Values from experiment

formula	melting point (measured) [K]
K3AlF6 (Fm-3m)	1258
Cu2Se (Fm-3m)	1403